KCaF3 is an insulator with a band gap of approximately 10.86 eV.

The accepted value for the band gap of KBr is approximately 7.4 eV.

KLaTiO4 possesses a band gap of 4.09 eV.

NaK3Sn3Se8 ($E_g$ = 2.2 eV) is a semiconductor.

With a band gap of 3.49 eV, KB3P2S10 is a wide-gap material.

K2PtI6 exhibits a band gap of approximately 1.36 eV.

What is the band gap of KClO3? It is about 8.0 eV.

K2Cd2Te3 is a semiconductor. Its band gap is about 1.93 eV.

K2CsSb's band gap is 1.0 eV.

K2Cd3Te4 is a semiconductor with a band gap of 2.26 eV.